What is the gap of SmMo6Se8? It has none, as it is a metal.

Another example is samarium orthotantalate, with a gap of 3.68 eV.

$E_g$(samarium orthoniobate (SmNbO4)) = 4.95 eV.

CsCdSmSe3 is characterized by a gap of 2.47 eV.

Pentatantalum trisilicide is metallic, so its gap is 0 eV.

The accepted value for the gap of Ba1.9Eu0.1MgSi2O7 is 6.89 eV.